Experimental results

compound & method & value [A] \\
\hline
LaGaO3 (R-3c, powder, 1140 K): Lattice constant c (hexagonal axes) of high-temperature rhombohedral R-3c LaGaO3 with 27% of La replaced by Nd, measured at 1140 K; the value itself, not a change, and it includes thermal expansion & experiment & 13.481 \\
TiO2 (I41/amd): Lattice constant c of TiO2 in the rutile structure (P42/mnm); anatase has a = 3.785 A and c = 9.514 A & experiment & 2.959 \\